| Compound | Band gap (eV) |
|---|---|
| As0.41P0.59 | 0.19 |
| LaOMnAs | 1.07 |
| CaKFe₄As₄ | 0 |
| AgAsS₂ | 2.08 |